The gap in Cu2Se amounts to 1.2 eV. What is the gap of Ga0.8In1.2Se3? It is 2.19 eV.